When NdAlSi (I41md, tetragonal, noncentrosymmetric) is measured, the magnetic order is ferrimagnetic.
Researchers measured Fe2Si2U (I4/mmm, a Pauli paramagnet) and found that its magnetic order is none.
Researchers measured LaMn7O12 (C2/m, at 1.5 K, by neutron diffraction, on a polycrystal) and found that its magnetic order is ferrimagnetic.
When NbMnP (Pnma, orthorhombic Pnma) is measured, the magnetic order is antiferromagnetic.
When CoTiO3 (R-3, in an A-type pattern, by elastic neutron scattering, on a single crystal, at low temperature) is measured, the magnetic order is antiferromagnetic.
When MnPb2O4 (P-421c, non-collinear) is measured, the magnetic order is antiferromagnetic.
Researchers measured KMnF3 (I4/mcm, in a G-type pattern, at 85 K, by neutron diffraction, on a powder) and found that its magnetic order is antiferromagnetic.
Researchers measured CeGeRh (Pnma, at 2 K, by neutron diffraction, on a powder) and found that its magnetic order is antiferromagnetic.
When EuIn2P2 (P63/mmc, canted, with moments tilted alternately along c, at 2 K, from magnetisation curves, on a single crystal) is measured, the magnetic order is ferromagnetic.
Researchers measured Gd2CoGa8 (P4/mmm, tetragonal Ho2CoGa8 type) and found that its magnetic order is antiferromagnetic.
Researchers measured Gd5Si1.72Ge2.28 (Pnma, orthorhombic low-temperature phase) and found that its magnetic order is ferromagnetic.
Researchers measured LaCo0.5Rh0.5O2.25 (I4/mcm, powder, anion-deficient tetragonal perovskite, Co/Rh disordered, 2 K) and found that its magnetic order is antiferromagnetic.
Researchers measured TbIr2Si2 (I4/mmm, ThCr2Si2-type tetragonal) and found that its magnetic order is antiferromagnetic.
When Rb2Ni3S4 (Fmmm, down to 2 K, by magnetic susceptibility, on single crystals) is measured, the magnetic order is none.
Researchers measured Co(SbO2)2 (P42/mbc, in a C-type pattern, by neutron diffraction, on a powder, at low temperature) and found that its magnetic order is antiferromagnetic.
When CrSBr (Pmmn, orthorhombic van der Waals layered) is measured, the magnetic order is antiferromagnetic.